Table 4. Band-gap energy of some solids
Material	E_g (eV)
In3As2P	0.7
InAs0.76P0.24	0.61
KTiAsO5	3.29
IrAs2	1.0